Measured properties

[experimental] MoSe2 (P63/mmc): Indirect band gap of bulk 2H-MoSe2 when compressed to 20.2 GPa (the gap itself, not its shift; it narrows as pressure rises): value = 0.4 eV
[experimental] CuI (F-43m, film, 300 K): Bowing parameter b of the lowest (E0) exciton transition at the band gap of zincblende CuBrxI1-x, x from 0 to 1, at room temperature, with E0(x) = x E0(CuBr) + (1-x) E0(CuI) - b x(1-x); positive b means the alloy lies below the straight line between CuI and CuBr: value = 0.5 eV
[experimental] CdS (F-43m): Indirect band gap of CdS in the rocksalt structure (the high-pressure phase, stable above about 28 kbar); the gap of that phase itself, not a difference, and nearly independent of pressure up to 60 kbar: value = 1.7 eV
[experimental] BaSi2 (Pnma, film, 10 K): Photon energy of the sub-gap shallow-donor to shallow-acceptor luminescence peak in undoped BaSi2 at 10 K; the donor is tentatively assigned to the Si vacancy and the acceptor to the Si interstitial: value = 1.12 eV
[experimental] CdSiAs2 (I-42d): Photon energy of the photoabsorption band attributed to the sulfur donor in the low-temperature photocurrent spectrum of sulfur-doped CdSiAs2 (an absolute transition energy, not a shift of the gap or a binding energy; sulfur amount not stated in the abstract): value = 1.53 eV
[experimental] GaSb (F-43m): Approximate ionisation energy of the Te donor state tied to the L valley in GaSb, as depth below the L conduction-band minima (not below the Gamma band edge): value = 0.02 eV
[experimental] Te2Mo (P63/mmc, film, 2 layers): Energy of the valence band top at K minus that at Gamma in bilayer 2H-MoTe2 (positive means K lies higher): value = 0 eV
[experimental] SiC (P63mc, 6-layer polytype): Depth below the conduction band edge of the deeper vanadium-related level in 6H-SiC, which pins the Fermi level when boron exceeds nitrogen and only V4+ is seen (Ec minus level, positive is deeper in the gap): value = 1.54 eV
[experimental] MgZnO2 (P63mc): Height above the valence band maximum of the shallower acceptor-like level (E1, 4.2 eV below the conduction band) in wurtzite Mg0.52Zn0.48O. The authors only tentatively assign it to a cation vacancy, which they call a Zn vacancy; Mg and Zn vacancies were not told apart in this random alloy: value = 0.3 eV
[experimental] SiC (P63mc, 4-layer polytype, film): depth below the conduction band edge of the (2-/-) acceptor level of the carbon vacancy in 4H-SiC, Z1 trap, assigned to the hexagonal site: value = 0.59 eV
[experimental] C (P63/mmc, film, 1 layer, 300 K): Threshold kinetic energy that a carbon neighbour must receive to swap places with an isolated three-coordinated substitutional Si atom in monolayer graphene (Si-C bond inversion). It is a dynamic threshold fitted to jump rates under 55 and 60 keV electrons, not a thermal migration barrier: value = 13.04 eV
[experimental] Rb2AgBr3 (Pnma, powder, 295 K): Photon energy at the maximum of the broad room-temperature photoluminescence band below the gap, tentatively assigned (by comparison with calculation) to excitons bound to native Br vacancies, mainly on Br site 3 with a possible contribution from site 2. It is an emission energy, not a charge transition level; the excitation peak is at 284 nm and the vacancy concentration was not measured: value = 2.556 eV